Ba3Ta2Se9 is a semiconductor whose band gap is 1.6 eV. Bi2InTaO7 has a 2.81 eV band gap. Sr5Ta4O15 is a wide-gap material with a band gap of 4.75 eV. CaTa2O6 (E_g = 4.0 eV) is a wide-gap material. E_g(TaIrSn) = 2.4 eV. Ag2Ta4O11 exhibits a band gap of about 3.9 eV. The band gap of LaTa3O9 is 3.87 eV. TaAgSe2O7 has a wider band gap (3.55 eV) than YTaN2O (2.1 eV). Take the band gap of Hg2Ta2O7 to be approximately 1.8 eV.